For Co3In2S2, the gap is zero.

What is the gap of CeCo12B6? It has none, as it is a metal.

CoBi3 is a metal (Eg = 0 eV).

The valence and conduction bands of nickelous chloride are separated by 4.7 eV.

For Cs4PbCl6, Eg = 4.37 eV.

Another example is Cs2SnCl2.97Br3.03, with a gap of approximately 3.59 eV.